Measurements on CrSi2 (P6422, polycrystal) yield a unit cell of a = 4.432 Å, c = 6.365 Å.
By experiment, one obtains for Cd0.95Zn0.05S (P63mc) a unit cell of a = 4.13 Å, c = 6.694 Å.
Measurements on CaYb2O4 (Pnma) yield a unit cell of a = 9.742 Å, b = 3.316 Å, c = 11.594 Å, 13.38 Å³ per atom.
By experiment, one obtains for C2H5O3N4 (P-1, 150 K) a unit cell of 9.00 Å³ per atom.